Rb4Pb(PSe4)2
Band gap: 2.22 eV

Cu2.05Mn0.98Sn0.99Se4
Band gap: 1.21 eV

Ga0.8In1.2Se3
Band gap: 2.19 eV

InSbSe3
Band gap: 1.1 eV